Table 9. Gap of some solids
Material	Eg (eV)
Zn0.59Be0.41Se	3.64
Sr2ZnGe2O7	4.31
Zn5In2S8	2.84
ZnSb2O6	3.38
Zn	0
ZnSb	0.56
ZnLa2Se4	1.86
Na2Zn2S3	3.6
Cu5Zn8	0
Cd0.37Zn0.63Se	2.23